| Crystal | Bandgap (eV) |
|---|---|
| CuPbAsS3 | 1.33 |
| Cu3Cd2In3S8 | 1.43 |
| Ho3GaS6 | 3.03 |
| lead(II) sulfide | 0.41 |
| Pb3P2S8 | 2.4 |
| Zr0.2Ti0.8S3 | 1.19 |